Table 9. Forbidden gap of some solids
Material	E_g (eV)
cobalt monogermanide (CoGe)	0
Ba₂CoO₂Ag₂Se₂	1.49
ThGa₄Co	0
UCo₂Zn₂₀	0